| Crystal | $E_g$ (eV) |
|---|---|
| MgBi₂O₆ | 1.8 |
| MgSrSnSe₄ | 1.8 |
| BaMg₃SiN₄ | 4.0 |
| MgTi₂O₅ | 3.6 |
| Mg3Sb1.2Bi0.8 | 0.24 |
| Cu₂MgSiS₄ | 3.2 |